Cd3Se3O10 (E_g = 4.39 eV) is a wide-gap material.

La2TiZnO6 is characterized by an energy gap of 3.9 eV.

NdZnAsO (E_g = 1.9 eV) is a semiconductor.

DyMn2O5 (E_g = 1.78 eV) is a semiconductor.